Tl₂Pt₃ has a forbidden gap of 0 eV. It is a metal.

Tl₂TeI₆ possesses a forbidden gap of 1.47 eV.